Laboratory data

SrAl4O7 (C2/c, from absorption less the Stokes shift) was studied experimentally, and its Eu2+ emission energy equals 2.63 eV.